| Material | E_g (eV) |
|---|---|
| SnC₂(SN)₂ | 3.37 |
| AgIn0.95Sn0.05O2 | 2.05 |
| HgSn | 0 |
| PbSnF₄ | 3.5 |